| Compound | Eg (eV) |
|---|---|
| Bi2O2NCN | 1.8 |
| Bi2O2(OH)(NO3) | 3.24 |
| ThNiAsN | 0 |
| Ti2InN | 0 |
| Bi0.5Na0.5TiO3 | 3.3 |
| NaSnAs | 0.65 |
| NaYbSe2 | 1.9 |
| Cs2NaScI6 | 3.1 |
| NaAsSe2 | 1.87 |
| Rb3Na(MoO4)2 | 4.84 |